Consider KZrCuS3, which has a band gap of about 1.4 eV. Take the band gap of KPAuSe3 to be 1.93 eV.